| Material | Eg (eV) |
|---|---|
| CdTm2S4 | 2.4 |
| Cd4HgTe5 | 1.05 |
| CdLa2O2Se2 | 3.3 |
| copper cadmium tin selenide (Cu2CdSnSe4) | 0.94 |
| CdYb2S4 | 2.5 |
| MnCdTe2 | 2.1 |